composition & method & refractive index \\
\hline
Al0.219Ga0.781As (F-43m, at 825 nm, 293 K) & experiment & 3.467 \\
AlInP2 (F-43m, at 1735.21 nm) & experiment & 2.9251 \\
Bi4Si3O12 (I-43d, at 589 nm) & experiment & 2.05 \\
AlO3H3 (P21/c, at 589 nm, least principal value) & experiment & 1.568 \\
K2Mg2Cr3O12 (P213, powder, at 589 nm) & experiment & 1.864 \\
Hg2Br2 (I4/mmm, at 10600 nm, along c) & experiment & 2.7 \\
Mg3(BO3)2 (Pnnm, at 589 nm, middle principal value) & experiment & 1.653 \\
ZnSO4 (Pnma, at 589 nm, middle principal value) & experiment & 1.669 \\
NaAlH2CO5 (Imma, at 589 nm, greatest principal value) & experiment & 1.596 \\
Bi2Ga4O9 (Pbam, at 580 nm, greatest principal value) & experiment & 2.172 \\
LiB3O5 (Pna21, at 1045 nm, greatest principal value) & experiment & 1.6057 \\
Ga2Se3 (F-43m) & experiment & 2.7 \\
AgCl (Fm-3m, at 500 nm, 297 K) & experiment & 2.0965 \\
KI (Fm-3m, at 589.3 nm) & experiment & 1.6706 \\
Cs2SO4 (Pnma, powder, at 589 nm, least principal value) & experiment & 1.561 \\
PbCO3 (Pnma, along a) & experiment & 1.803 \\